NaScTe2 exhibits a band gap of about 1.2 eV. The accepted value for the band gap of Na4SnSe4 is about 2.17 eV. NaF exhibits a band gap of around 11.5 eV. For Sr(ZnN)2, E_g = 1.6 eV. The valence and conduction bands of Li0.5Zn0.5Ge1.5Ga0.5N3 are separated by 3.27 eV. La3Ni2B2N3 is a metal, with no band gap.